Vanadium aluminum carbide is a metallic conductor, and has no band gap. Thorium dicarbide is a metal ($E_g$ = 0 eV). Tetraboron carbide is a semiconductor with a band gap of 2.09 eV. Ni(CN)2 has a band gap of approximately 2.0 eV. For zinc cyanamide (ZnCN2), $E_g$ = 4.32 eV. What is the band gap of C8Cs? It has none, as it is a metal.